Band-gap energy
- Cd0.9716Zn0.0284Te: 1.53 eV
- Zn4In2S7: 2.79 eV
- ZnLa2Se4: 1.86 eV
- Cs2ZnGe3Se8: 2.31 eV
- zirconium disilicide: 0 eV
- Ba3Zr2S7: 1.28 eV